Cs2SnCl2.97Br3.03 is known to have a bandgap of 3.59 eV.

NbNi2Sn has no bandgap: it is a metal.